| Crystal | Band gap (eV) |
|---|---|
| TlInSe2 | 1.21 |
| Tl2Hg3Se4 | 1.57 |
| Tl0.8In0.8Sn0.2Se2 | 1.79 |
| Tl2In2SeS3 | 2.19 |